The gap is 1.66 eV for Tl0.9In0.9Sn0.1Se2, 0.72 eV for AgTlSe2, 2.2 eV for thallium indium disulfide, 0.88 eV for Tl2InGaTe4, 2.0 eV for Tl2Ge2Se5 and 2.6 eV for Tl2SiS3.